Ba2ZnTeO6 is known to have a gap of around 3.52 eV.

The gap in C14H14N2O2 amounts to about 2.5 eV.

Ti(SnO2)2 is a semiconductor. Its gap is around 1.5 eV.

The gap is 4.4 eV in CaTa4O11, against 1.34 eV in Ho4O4Se3.

Take the gap of Cu6Ge6O24H12 to be 3.76 eV.